BaPrCuS3 is known to have a bandgap of around 2.1 eV. The bandgap in praseodymium ruthenate amounts to 0.25 eV. Lu0.5Pr0.5VO4 is a wide-gap material. Its bandgap is around 3.21 eV. The valence and conduction bands of CsZnPrTe3 are separated by about 2.12 eV. PrOs4Sb12 is a metallic conductor, and has no bandgap. The accepted value for the bandgap of PrFeO3 is approximately 1.99 eV. Praseodymium is a metallic conductor, and has no bandgap. What is the bandgap of Pm? It has none, as it is a metal. Palladium monotelluride has a bandgap of 0 eV. It is a metal. PdSbTe is a metal (E_g = 0 eV).